What is the band gap of Ni₃S₂? It has none, as it is a metal.

The valence and conduction bands of SnBi₂S₄ are separated by 0.54 eV.

It takes around 1.6 eV to lift an electron across the band gap of Pb₉As₄S₁₅.

For CuGa₃S₅, the band gap is around 2.4 eV.